Values from experiment

## GaS (P63/mmc): Relative pressure coefficient (1/ν)(dν/dP) of the 74 cm-1 E1g half-layer shear Raman mode of bulk GaS under hydrostatic pressure (not biaxial strain); positive means stiffening on compression
Measured results
value: 1 1e-6 per bar

## GaS (P63/mmc): Relative pressure coefficient (1/ν)(dν/dP) of the 296 cm-1 E2g in-plane Raman mode of bulk GaS under hydrostatic pressure (not biaxial strain); positive means stiffening on compression
Measured results
value: 2.2 1e-6 per bar